LiVCuO4 and lithium tungsten oxide (Li2WO4) have band gaps of 2.15 and 4.1 eV, respectively.

Lanthanum monosulfide is a metallic conductor, and has no band gap.

GaLa3 has no band gap: it is a metal.

LaOs2 is a metal, with no band gap.

The valence and conduction bands of LaNb3O9 are separated by 3.22 eV.

Lanthanum rhodium oxide possesses a band gap of about 1.6 eV.

LaZn11 has a band gap of 0 eV. It is a metal.

It takes approximately 2.56 eV to lift an electron across the band gap of LaSO.

LaTa3O9 possesses a band gap of 3.87 eV.